The band gap is 2.6 eV in CsBa2SnS4Cl, against 2.2 eV in CsSmGeSe4. How wide is the band gap in CsNdNb2O7? It's 3.64 eV. Take the band gap of Cs2SnCl2.97Br3.03 to be 3.59 eV.